| Compound | Band gap (eV) |
|---|---|
| LaRhSi2 | 0 |
| Si0.046Ge0.945Sn0.009 | 0.7 |
| Fe5Si3 | 0 |
| CeRu2Si2 | 0 |
| Cu2Sn0.5Si0.5S3 | 1.4 |
| Ce3Cl(SiS4)2 | 2.77 |